Reported measurements

FePt (P4/mmm, film, 4.5 nm, 295 K): Room-temperature saturation magnetization of L1_0 Fe28Cu27Pt45 (27 at.% Cu, replacing Fe), down from 1095 emu/cm3 in Cu-free Fe55Pt45 by measurement -> value 491 emu/cm3
ZnO (P63mc, film, 295 K): Room-temperature ferromagnetic saturation magnetisation of a ZnO film with 3% Sb, against 0.34 emu/cm3 for the undoped film (at this content the authors think Sb also takes O sites) by measurement -> value 0.3 emu/cm3